{"formula": "EuAl2Si2 (P-3m1, powder)", "source": "lab-measured", "unit cell": "a = 4.18 Å, c = 7.26 Å"}
{"formula": "Nd2WO6 (C2/c)", "source": "lab-measured", "unit cell": "13.9 Å³ per atom"}
{"formula": "Ce3NiGe2 (Pnma)", "source": "lab-measured", "unit cell": "c = 11.62 Å"}
{"formula": "LiGaSiO4 (R3)", "source": "lab-measured", "unit cell": "a = 13.64 Å, c = 9.1 Å, 11.6 Å³ per atom"}
{"formula": "Ba2H3NO6 (P-62m, 150 K)", "source": "lab-measured", "unit cell": "a = 6.91 Å, c = 3.8 Å, 13.1 Å³ per atom"}
{"formula": "BaB2O4 (R3c, 163 K)", "source": "lab-measured", "unit cell": "a = 12.53 Å, c = 12.66 Å, 13.7 Å³ per atom"}
{"formula": "TmAl2 (Fd-3m, powder)", "source": "lab-measured", "unit cell": "a = 7.77 Å"}
{"formula": "Nd0.1Gd0.9AlO3 (Pnma, 295 K)", "source": "lab-measured", "unit cell": "c = 5.26 Å"}
{"formula": "Tb2MnNiO6 (P21/c, powder, 295 K)", "source": "lab-measured", "unit cell": "b = 5.54 Å"}
{"formula": "C13H19Cl2N5O3PtS (P21/c, 173 K)", "source": "lab-measured", "unit cell": "a = 9.47 Å, b = 7.18 Å, c = 27.94 Å"}
{"formula": "EuMg2 (P63/mmc)", "source": "lab-measured", "unit cell": "a = 6.4 Å, c = 10.35 Å, 30.6 Å³ per atom"}
{"formula": "CeRhC2 (P43)", "source": "lab-measured", "unit cell": "a = 3.92 Å, c = 15.26 Å, 14.7 Å³ per atom"}
{"formula": "Sr2CuB2O6 (Pnma)", "source": "lab-measured", "unit cell": "a = 7.61 Å, b = 10.85 Å, c = 13.5 Å, 12.7 Å³ per atom"}
{"formula": "C15H30InN3O3S3 (P-1, 203 K)", "source": "lab-measured", "unit cell": "a = 9.59 Å, b = 9.74 Å, c = 13.79 Å"}
{"formula": "NH4B(CN)4 (I41/a)", "source": "lab-measured", "unit cell": "c = 14.74 Å"}
{"formula": "C7H4O (P21/c, 197 K)", "source": "lab-measured", "unit cell": "9.8 Å³ per atom"}
{"formula": "TlSb3S5 (P21/c)", "source": "lab-measured", "unit cell": "25.6 Å³ per atom"}
{"formula": "Ba2As1.25Bi0.75Se5 (P21, monoclinic Ba2As2Se5 type, 293 K)", "source": "lab-measured", "unit cell": "a = 9.55 Å, b = 12.55 Å, c = 10.25 Å"}
{"formula": "CsLi5MnP4O14 (Pbcn, 293 K)", "source": "lab-measured", "unit cell": "a = 5.1 Å, b = 19.72 Å, c = 12.56 Å, 12.6 Å³ per atom"}
{"formula": "LiNi0.3Al0.2Co0.5O2 (R-3m)", "source": "lab-measured", "unit cell": "a = 2.83 Å, c = 14.14 Å"}
{"formula": "Be3Al2Si6O18 (P6/mcc, beryl, hexagonal, 300 K)", "source": "lab-measured", "unit cell": "c = 9.19 Å"}
{"formula": "C13H6F4O4S (P212121, 120 K)", "source": "lab-measured", "unit cell": "a = 6.25 Å, b = 7.37 Å, c = 26.47 Å, 10.9 Å³ per atom"}
{"formula": "NbFe2 (P63/mmc, powder, 300 K)", "source": "lab-measured", "unit cell": "a = 4.84 Å, c = 7.9 Å"}
{"formula": "Gd2Ge2O7 (Fd-3m, powder, 295 K)", "source": "lab-measured", "unit cell": "a = 10 Å"}